The band gap is 1.68 eV for Ag₂PbGeS₄, 1.87 eV for CuGaS0.5Se1.5, 0.13 eV for GaNb₄S₈ and 2.0 eV for Ce₂S₃.